For dicalcium stannide, the band gap is 0.9 eV. InSn is metallic, so its band gap is 0 eV. Another example is CsInSn₂Se₆, with a band gap of approximately 1.78 eV. CeSn₃ is a metallic conductor, and has no band gap.